Indium fluoride is an insulator with a gap of around 8.2 eV. How wide is the gap in In3GaAs4? It's 0.57 eV. AgIn0.95Sn0.05O2 has a wider gap (2.05 eV) than Cu0.68Ag0.3InTe2 (0.9 eV).